{"formula": "KCeH2S2O9 (P21/c, 293 K)", "source": "lab-measured", "unit cell": "13.23 Å³ per atom"}